Na2FeH4C5(N2O)3
Energy gap: 2.45 eV

cysteine
Energy gap: 4.68 eV

Si6O3H6
Energy gap: 2.6 eV

europium(II) hydride (EuH2)
Energy gap: 1.85 eV

C4H19Cs19Hg7N4Se19
Energy gap: 2.1 eV

K2HC3N3O3
Energy gap: 4.94 eV

NH4Be2BO3F2
Energy gap: 8.12 eV

yttrium trihydride
Energy gap: 2.45 eV

C26H16
Energy gap: 1.4 eV

Mn3As2H26S8N10
Energy gap: 2.46 eV